Reported measurements

Experiments find that HC2N3 (Cmc21, powder) has a unit cell of a = 7.618 Å, b = 4.483 Å, c = 4.038 Å. Experiments find that Na2VPO6 (P21/c, 296 K) has a unit cell of 13.57 Å³ per atom. Experiment gives SiO2 (P43212, 293 K) a unit cell of a = 7.446 Å, c = 8.584 Å, 13.22 Å³ per atom. Experiment gives GaFe2Ni (Fm-3m) a unit cell of a = 5.78 Å, 12.07 Å³ per atom.